Ce2IrIn8 is a metal, with no band gap.

What is the band gap of Ce3Sn7? It has none, as it is a metal.

The band gap of CeMgZn2 is 0 eV, as it is metallic.

CeClO is a wide-gap material whose band gap is about 3.05 eV.

The band gap of CeAl4Ni is 0 eV, as it is metallic.

Consider CeVO4, which has a band gap of about 1.8 eV.

How wide is the band gap in CeO2? It's approximately 3.2 eV.

The conduction band of Ce2S3 lies 2.0 eV above its valence band.

CeMg3 is a metal, with no band gap.

CeFe2Al10 exhibits a band gap of 0.06 eV.